Some typical values of the bandgap are 3.1 eV for SrY2S4, 0 eV for YB2Ru3, 3.8 eV for yttrium indium oxide and 2.41 eV for CsZnYSe3.